NdO is a metal (E_g = 0 eV). NdZnAsO is a semiconductor whose band gap is 1.9 eV.